What is the bandgap of LaAg? It has none, as it is a metal. The bandgap of lanthanum disilicide is 0 eV, as it is metallic. What is the bandgap of LaCuGa3? It has none, as it is a metal. KLaGeS4 exhibits a bandgap of around 3.4 eV.